How wide is the bandgap in Pb0.1Cd0.9I2? It's around 2.96 eV.

The conduction band of NaI lies approximately 5.9 eV above its valence band.

HgI2 (tetragonal) is a semiconductor. Its bandgap is 2.13 eV.

Rb2PtI6 (E_g = 1.33 eV) is a semiconductor.